When PrP4NO12 (C2/c) is measured, the unit cell is 13.9 Å³ per atom.

When ScAl3C3 (P63mc, hexagonal ScAl3C3 type) is measured, the unit cell is a = 3.35 Å, c = 16.78 Å.

When Sr2GdSbO6 (P21/c, powder, 295 K) is measured, the unit cell is b = 5.89 Å.

Researchers measured Y0.95Dy0.05MnO3 (P63cm, doped, hexagonal, 300 K) and found that its unit cell is a = 6.17 Å, c = 11.33 Å.

When NaGdS2 (R-3m) is measured, the unit cell is c = 19.88 Å.

Researchers measured In1.828Sn0.172O3.104 (Ia-3, nanostructure) and found that its unit cell is a = 10.13 Å.

Researchers measured Zr2Se (Pnnm) and found that its unit cell is a = 12.6 Å, b = 15.74 Å, c = 3.61 Å, 19.9 Å³ per atom.

When V2P2PbO13 (P21/c, 293 K) is measured, the unit cell is 13.6 Å³ per atom.

Researchers measured Ga2Pt (Fm-3m) and found that its unit cell is a = 5.91 Å, 17.2 Å³ per atom.

Researchers measured Cu2FeGeS4 (I-42m, powder, 295 K) and found that its unit cell is a = 5.33 Å, c = 10.52 Å.

Researchers measured Mn4Si3AsHO13 (P21/c) and found that its unit cell is 11.5 Å³ per atom.

When Na10Ga6Sn3 (P42/mnm) is measured, the unit cell is a = 14.58 Å, c = 8.98 Å, 25.1 Å³ per atom.

Researchers measured Nb0.2891Ta0.2942Ti0.3374V0.0793O0.004N0.0015 (Im-3m) and found that its unit cell is a = 3.28 Å.

When CaP2H12C6O14 (P-1) is measured, the unit cell is 10.3 Å³ per atom.

When Ga2Ru (Fddd, ceramic, orthorhombic TiSi2 type) is measured, the unit cell is a = 8.19 Å, c = 8.71 Å.

When Cs3AsP3Se9 (P21/c, 100 K) is measured, the unit cell is 30.9 Å³ per atom.